Some typical values of the band gap are 1.7 eV for SnWO₄ (α), 3.87 eV for LaTa₃O₉, 1.7 eV for ZnMn₂O₄ and 4.01 eV for C₈H₂₂N₂O₂₀.